Band gap
- titanium monoarsenide (TiAs): 0 eV
- bismuth titanate: 3.1 eV
- Cs2Sn0.5Ti0.5Br6: 1.82 eV
- Li2La2Ti3O10: 3.64 eV
- cadmium titanium oxide (CdTiO3): 2.8 eV
- SrTiN2: 1.63 eV